Laboratory data

| formula | unit cell, measured |
|---|---|
| Ba2Ni7F18 (P-1) | 12.29 Å³ per atom |
| K2CdH4C4Se4N4O2 (C2/c, 170 K) | 18.75 Å³ per atom |
| C3H7O2N (P212121, 100 K) | a = 5.788 Å, b = 5.959 Å, c = 12.28 Å, 8.14 Å³ per atom |
| BaB12H12O6 (Cmcm) | a = 11.893 Å, b = 9.192 Å, c = 14.035 Å, 12.37 Å³ per atom |
| B5H9C3N2O10 (P21/c, 298 K) | 10.41 Å³ per atom |
| TlCdCl3 (Pnma) | a = 8.922 Å, b = 3.997 Å, c = 14.828 Å, 26.44 Å³ per atom |
| C5H5OS (C2/c, 153 K) | 10.54 Å³ per atom |
| Li2ZrF6 (P-31m) | a = 4.98 Å, c = 4.66 Å, 11.12 Å³ per atom |
| AuSn (P63/mmc, NiAs-type hexagonal) | a = 4.322 Å, c = 5.523 Å |
| Co3Pt (P63/mmc, 40 nm) | c = 4.205 Å |
| Lu2Te2S2O13 (P-1, 100 K) | 14.28 Å³ per atom |
| C6H10ONCl (C2/c, 293 K) | 9.79 Å³ per atom |